Going from AlH3 to RbH3(SeO3)2, the band gap rises from 3.72 eV to 4.84 eV. For C24H26N2O2S2, E_g = 2.74 eV. Consider C8H6Cl2N2, which has a band gap of 3.8 eV. K3GeS3(OH)(H2O) has a band gap of 3.7 eV. Another example is C6H6, with a band gap of around 8.0 eV.